Experimental results

formula	spin stiffness (experimental) [meV Å²]
CrGeTe3 (R-3, give or take 7, a mean over directions, at low temperatures, from magnetisation by Bloch's law, on single crystals)	38